Li2In2GeSe6 exhibits an energy gap of around 2.3 eV.

Going from germanium monophosphide to Cu0.665Ga0.635Ge0.36S2, the energy gap rises from 0.9 eV to 2.28 eV.

BaZnGeSe4 is known to have an energy gap of 2.46 eV.

The conduction band of Cu1.95Zn1.00Ge0.37Si0.64Se4 lies 1.78 eV above its valence band.

The energy gap in Ag2PbGeS4 amounts to about 1.68 eV.